The valence and conduction bands of Li₂SnTeO₆ are separated by 4.0 eV. Cadmium(II) oxide (CdO) is a semiconductor with a band gap of 0.84 eV. The conduction band of V₂PbO₆ lies 2.6 eV above its valence band. The valence and conduction bands of silver metagermanate are separated by 1.8 eV.